| Material | Forbidden gap (eV) |
|---|---|
| MgTi2(PO5)2 | 3.37 |
| CeMg | 0 |
| Mg2Ge0.4Si0.6 | 0.75 |
| Mg0.27Zn0.73O | 3.92 |
| Mg2Ge0.2Si0.8 | 0.79 |
| LaMgNi4 | 0 |